## CdO (Fm-3m, thermoreflectance (Koffyberg 1976), 100 K)
Lab-measured results
band gap: 0.84 eV

## MgSiAs2 (I-42d)
Lab-measured results
band gap: 1.83 eV

## TmVO4 (I41/amd, optical measurement)
Lab-measured results
band gap: 3.7 eV

## YNbO4 (C2/c, transmittance)
Lab-measured results
band gap: 4.4 eV

## SnO2 (P42/mnm, nanostructure, tetragonal rutile, diffuse reflectance spectroscopy)
Lab-measured results
band gap: 3.63 eV

## NaYbS2 (R-3m, optical absorption)
Lab-measured results
band gap: 2.7 eV

## Ba3Sc2Ag2Se2O5 (I4/mmm, powder, diffuse reflectance)
Lab-measured results
band gap: 2.58 eV

## InHO2 (Pmn21, nanostructure, diffuse reflectance)
Lab-measured results
band gap: 3.75 eV

## Sr2GeSe4 (Ama2, optical)
Lab-measured results
band gap: 2.0 eV

## CrSi2 (P6222, hexagonal C40, quoted from earlier experiments)
Lab-measured results
band gap: 0.4 eV

## AgAlTe2 (I-42d)
Lab-measured results
band gap: 2.35 eV

## Mg2Sn (Fm-3m)
Lab-measured results
band gap: 0.34 eV

## Mg3N2 (Ia-3)
Lab-measured results
band gap: 2.8 eV

## MgTe (F-43m, quoted in the Experimental column of Table 1)
Lab-measured results
band gap: 3.5 eV

## Ga0.999B0.001Se (R3m, UV-Vis absorption, 295 K)
Lab-measured results
band gap: 1.98 eV

## TiS3 (P21/m)
Lab-measured results
band gap: 1.0 eV

## SiBiTe3 (R-3, infrared absorption edge)
Lab-measured results
band gap: 0.25 eV

## HgIn2Te4 (I-4)
Lab-measured results
band gap: 0.86 eV

## Cu2CdGeSe4 (I-42m, tetragonal stannite, optical absorption, 300 K)
Lab-measured results
band gap: 1.2 eV

## GaS (P63/mmc, few layer, 5 layers, 2H hexagonal, spectroscopic imaging ellipsometry)
Lab-measured results
band gap: 2.7 eV

## Al1.98Ga1.02N3 (P63mc, optical transmittance and reflectance)
Lab-measured results
band gap: 4.84 eV

## Al0.81In0.19N (P63mc, film, spectroscopic ellipsometry, in the basal plane, 300 K)
Lab-measured results
band gap: 4.3 eV

## In2HgSe4 (I-4, experimental column of Table 2)
Lab-measured results
band gap: 1.58 eV

## GeS0.63Se0.37 (Pnma, room-temperature absorption)
Lab-measured results
band gap: 1.42 eV

## Sn0.948Sb0.052O2 (P42/mnm, film, 7.9 nm, (101) face, XPS valence-band edge)
Lab-measured results
band gap: 3.53 eV

## GeS (Pnma, nanostructure, diffuse reflectance)
Lab-measured results
band gap: 1.57 eV

## KHgSb (P63/mmc, roughly, an indirect gap, at 10 K, by angle-resolved photoemission, on a single crystal)
Lab-measured results
band gap: 0.2 eV

## EuMn2P2 (P-3m1, trigonal CaAl2Si2-type, FTIR transmission, 300 K)
Lab-measured results
band gap: 0.68 eV

## Ca3V2O8 (R3c, powder, UV-vis diffuse reflectance)
Lab-measured results
band gap: 3.55 eV

## Sr2ScO3CuSe (P4/nmm, powder, diffuse reflectance)
Lab-measured results
band gap: 2.95 eV

## CdIn2Te4 (I-4)
Lab-measured results
band gap: 1.26 eV

## EuIr4In2Ge4 (I-42m, optical)
Lab-measured results
band gap: 0.26 eV